Measured properties

In the laboratory, Cs2SO4 (Pnma, give or take 0.1, by solid-state NMR, for S) shows a field gradient asymmetry of 0.4.